For Na2Te3Mo3O16, $E_g$ = 2.95 eV.

Consider SiBiTe3, which has a band gap of 0.25 eV.

CdMoTeO6 has a 3.59 eV band gap.

What is the band gap of Cu0.75Ag0.2InTe2? It is around 0.93 eV.

CsCdInTe3 has a band gap of 1.78 eV.

FeTe2 is characterized by a band gap of approximately 0.92 eV.

Another example is GeSbBiTe4, with a band gap of around 0.2 eV.

The band gap is 1.72 eV in Cd0.9Be0.1Te, against 1.66 eV in Cd0.95Mn0.05Te.

Ni3TeO6 is a semiconductor. Its band gap is approximately 2.6 eV.